LiBr is an insulator. Its gap is approximately 7.6 eV.

How wide is the gap in CsCu₂Br₃? It's 3.89 eV.

The gap in Rb₃Sb₂Br₉ amounts to around 2.48 eV.

What is the gap of Cs3Bi0.4Sb1.6Br9? It is approximately 2.47 eV.

The valence and conduction bands of CrBr₃ are separated by 1.48 eV.

For BaBrI, the gap is approximately 5.58 eV.